The conduction band of Pb0.94Ge0.06Se lies about 0.28 eV above its valence band.

The conduction band of germanium(II) sulfide lies approximately 1.65 eV above its valence band.